Experiments find that Ca4YB3O10 (Cm, along c, 298 to 773 K) has a linear thermal expansion coefficient of 10.43 10⁻⁶/K.
Experiments find that FeSiO3 (Pbca, 293 K) has a linear thermal expansion coefficient of 9.67 10⁻⁶/K.
Experiments find that Si (Fd-3m, at 300 K) has a linear thermal expansion coefficient of 2.62 10⁻⁶/K.
Experiments find that URuGa (P-62m, along c, 300 K) has a linear thermal expansion coefficient of 11 10⁻⁶/K.